IrSiY
Bandgap: 0 eV

Pr3IrO7
Bandgap: 0.5 eV

Ba8Al2IrO14
Bandgap: 0.7 eV

distrontium iridium tetroxide
Bandgap: 0.62 eV